Table 7. Forbidden gap of some solids
Material	E_g (eV)
CuPb₁₃Sb₇S₂₄	1.44
TaSb₂	0
ErNi0.96Sb	0.1
PbSb	0